AlSnBO4 is known to have a bandgap of 3.73 eV. Dinickel boride is metallic, so its bandgap is 0 eV. For YMoB4, E_g = 0.28 eV. For KBe2BO3F2, E_g = 8.43 eV. Another example is Ba2Cd(BO2)6, with a bandgap of 4.59 eV. Lutetium dodecaboride has no bandgap: it is a metal. The bandgap of CeIr2B2 is 0 eV, as it is metallic. What is the bandgap of CeRh3B2? It has none, as it is a metal. Pd5B2 has no bandgap: it is a metal. For yttrium nickel borocarbide, the bandgap is zero.